Ba2CoWO6 is characterized by a band gap of 2.46 eV.

Ba2B5O9Cl is known to have a band gap of about 6.56 eV.

Zn(IO3)2 is a wide-gap material with a band gap of 3.9 eV.

CuCo2O4 exhibits a band gap of 1.38 eV.

The band gap in LiNb3O8 amounts to approximately 3.71 eV.

For MnO2 (β), the band gap is 0.26 eV.